Table 7. Gap of some solids
Material	Eg (eV)
K₃Ta₃B₂O₁₂	4.0
Zn0.9Ga0.1N0.1O0.9	2.82
CaMnO₃	1.55
SrTaO₂N	2.1
Ag₂Nb₄O₁₁	3.1
La₂CoIrO₆	0.26
Ba₂Cd(BO₂)₆	4.59
ZrSiO₄	6.5
CuTaO₃	2.23
SnB₂O₃F₂	5.1